How wide is the band gap in Li₂In₂GeSe₆? It's 2.3 eV.

The valence and conduction bands of In1.6Ga0.4HgSe4 are separated by around 1.69 eV.

The band gap of Al0.08In1.92Se3 is 1.8 eV.

Ba₃In₂Cu₂Se₂O₅'s band gap is 1.32 eV.